Sodium metavanadate's band gap is approximately 3.1 eV.

The valence and conduction bands of potassium metavanadate (KVO3) are separated by around 3.1 eV.

V8C7 is a metallic conductor, and has no band gap.

For V3Ni, the band gap is zero.